The conduction band of Cs2ZnGe3Te8 lies approximately 1.07 eV above its valence band. It takes 2.43 eV to lift an electron across the band gap of Zn5CdSe6. How wide is the band gap in Sr2Ni0.2Zn0.8TeO6? It's 4.05 eV. It takes 3.8 eV to lift an electron across the band gap of Sr2Ni0.6Zn0.4TeO6.